Experimental results

TlBr (Pm-3m, 290 K) | lab-measured | static permittivity 30.6
MgZrNb2O8 (P2/c) | lab-measured | static permittivity 26
Ni3TeO6 (R3) | lab-measured | static permittivity 11
Ba2YbNbCe0.018O6.036 (Fm-3m) | lab-measured | static permittivity 36
InSb (F-43m, 4 K) | lab-measured | static permittivity 17.88
AgCN (R3m, powder, 225 K) | lab-measured | static permittivity 6.1
PbCO3 (Pnma, powder) | lab-measured | static permittivity 22.66
YbF3 (Pnma, along b, 295 K) | lab-measured | static permittivity 10.09
Te (P3221, along c) | lab-measured | static permittivity 43
BiNb0.998V0.002O4 (Pnna) | lab-measured | static permittivity 41.8
NaI (Fm-3m, 293 K) | lab-measured | static permittivity 7.28
KTa0.51Nb0.49O3 (P4mm, in the basal plane, 295 K) | lab-measured | static permittivity 6000
LiVCuO4 (Imma, along a, 2 K) | lab-measured | static permittivity 7.4
AsI3 (R-3, in the basal plane) | lab-measured | static permittivity 7.9
Mg2Sn0.97Ge0.03O4 (Fd-3m) | lab-measured | static permittivity 8
Ga2O3 (R-3c, film, alpha, corundum, along c, 300 K) | lab-measured | static permittivity 18.01
RbBr (Fm-3m) | lab-measured | static permittivity 4.9
Sr5Ta3NbO15 (P-3m1) | lab-measured | static permittivity 30.1
ZnO (P63mc, in the basal plane, by spectroscopic ellipsometry) | lab-measured | static permittivity 7.4
SrO (Fm-3m, 273 K) | lab-measured | static permittivity 13.3
MgO (Fm-3m, film) | lab-measured | static permittivity 9.4
LiAl(SiO3)2 (C2/c, along b, by capacitance measurement at 1 MHz, on a single crystal) | lab-measured | static permittivity 8.46
MnCO3 (R-3c, powder) | lab-measured | static permittivity 8.26
BaLa2ZnO5 (I4/mcm, polycrystal) | lab-measured | static permittivity 20.3
MgO (Fm-3m, 298 K) | lab-measured | static permittivity 9.65
NaF (Fm-3m) | lab-measured | static permittivity 5.1
Y3Al5O12 (Ia-3d, 300 K) | lab-measured | static permittivity 10.6
HoTiTaO6 (Pbcn, 90% dense) | lab-measured | static permittivity 23.1
Na0.5Bi0.5MoO4 (I41/a, ceramic, tetragonal scheelite) | lab-measured | static permittivity 34.4
CuCl (F-43m, 80 K) | lab-measured | static permittivity 6.1
BaTi2O5 (C2, along c) | lab-measured | static permittivity 70
PbHfO3 (Pbam, film, 75 nm, 298 K) | lab-measured | static permittivity 186